BaFe2Se3 is a narrow-gap material. Its band gap is approximately 0.25 eV. LaS1.86Se0.14 has a 2.5 eV band gap. With a band gap of around 0.31 eV, Dy4Ti(SeO)4 is a narrow-gap material. For HfS0.51Se1.49, the band gap is 1.35 eV. PbMo6Se8 has no band gap: it is a metal. For TlDyP2Se6, the band gap is approximately 2.03 eV.